CoAs is a metallic conductor, and has no forbidden gap.

The conduction band of NaAsSe₂ lies 1.87 eV above its valence band.

For ScAs, the forbidden gap is zero.

For Rb₂Cr₃As₃, the forbidden gap is zero.